Cu3NbS3.2Se0.8 has a 2.43 eV band gap. Pb₂As₂S₅ is characterized by a band gap of around 1.64 eV. The conduction band of SnIn₄S₈ lies 2.0 eV above its valence band. What is the band gap of KCu₄S₃? It has none, as it is a metal.